$E_g$(Ba2Hf0.96Zr1.04S6) = 1.92 eV.

Bi2Te1.584S1.416 is known to have a band gap of about 0.2 eV.

Consider Ba₃Sc₂Cu₂S₂O₅, which has a band gap of about 3.27 eV.

The conduction band of nickel gallium sulfide lies approximately 1.5 eV above its valence band.